Eg(Sr2ZnO2Cl2) = 3.66 eV. CsPbBr1.2Cl1.8 is a semiconductor whose band gap is about 2.65 eV. Cs4PbCl6 possesses a band gap of around 4.37 eV. Rb2SnCl6 has a 4.42 eV band gap. Going from Ca2CuO2Cl2 to Cs5Cu3Cl6I2, the band gap rises from 2.04 eV to 3.74 eV.